Band-gap energy
- LaCo2P2: 0 eV
- Sn3PO5F: 3.62 eV
- CaCd2P2: 1.58 eV
- TlSbP2Se6: 1.68 eV